Another example is Ga0.85In0.15Se, with a band gap of around 1.89 eV.

For Eu₂Ga₃Ir, the band gap is zero.

The valence and conduction bands of FeGa2.634Al0.366 are separated by approximately 0.4 eV.

For GaHf₂, the band gap is zero.